Reported measurements

According to lab measurements, C18H16IS8 (P-1, 293 K) has a unit cell of 12.78 Å³ per atom.
In the laboratory, CsBa2Br5 (P21/c) shows a unit cell of 37.36 Å³ per atom.
In the laboratory, TbAl2Si2 (P-3m1, powder) shows a unit cell of a = 4.184 Å, c = 6.596 Å.
According to lab measurements, Fe2O3 (R-3c, powder) has a unit cell of a = 5.034 Å, c = 13.744 Å.
In the laboratory, NaScS2 (R-3m, powder) shows a unit cell of c = 19.744 Å.
According to lab measurements, In0.53Ga0.47As (F-43m) has a unit cell of a = 5.87 Å.
According to lab measurements, C7H9ClN (C2, 100 K) has a unit cell of 9.82 Å³ per atom.
In the laboratory, Y6Ni2.26Al0.74 (Immm) shows a unit cell of a = 9.383 Å, b = 9.595 Å, c = 9.96 Å.
In the laboratory, CdO (Fm-3m) shows a unit cell of a = 4.696 Å, 12.94 Å³ per atom.
In the laboratory, ZrMnNi (Fd-3m) shows a unit cell of a = 7.058 Å.
According to lab measurements, Cs3AuO (P63/mmc) has a unit cell of c = 7.06 Å.
In the laboratory, Yb2O2CN2 (P-3m1, powder) shows a unit cell of a = 3.641 Å.